Some typical values of the bandgap are 2.0 eV for Mg2CoH5, 3.25 eV for C14H8S2, 3.5 eV for CsHf0.5W1.5O6 and 0 eV for Hf.